The conduction band of C22H22N2O2S2 lies 2.73 eV above its valence band. Li2GeO3 possesses a band gap of around 6.0 eV. For Ag2MoO4, $E_g$ = 3.38 eV. TiOF2's band gap is 2.97 eV.